Measured properties

| composition | value [% of In sites], experimental |
|---|---|
| In2O3 (Ia-3, powder): Approximate solubility limit of Fe on the In sites of In2O3 powder made by gel combustion: the Fe content up to which the lattice constant falls linearly | 20 |